$E_g$(Ag₂SeO₃) = 3.72 eV. $E_g$(AgIn₅Te₈ (alloy)) = 0.99 eV. The bandgap of Cu0.2Ag0.8InTe2 is about 0.93 eV. Ag₅Zn₈ is a metallic conductor, and has no bandgap. The bandgap of Ag₂F is 0 eV, as it is metallic. What is the bandgap of AgBr? It is around 2.6 eV. AgScO₂'s bandgap is around 3.8 eV. Consider AgAlO₂, which has a bandgap of 2.95 eV. What is the bandgap of Ag₃Sb? It has none, as it is a metal. Consider Li0.6Ag0.4GaS2, which has a bandgap of 3.4 eV.